SrZnGeS4 is a wide-gap material. Its band gap is approximately 3.63 eV.

What is the band gap of NiS2? It is around 0.27 eV.

The band gap of PtS (0.64 eV) is narrower than that of Ba2FeSbS5 (0.95 eV).